Measured properties

## SrTiO3 (Pm-3m, powder): Cubic-to-tetragonal (I4/mcm) antiferrodistortive ordering temperature with 4% of the Sr replaced by Ca, up from 105 K in undoped SrTiO3
Measured results
value: 225 K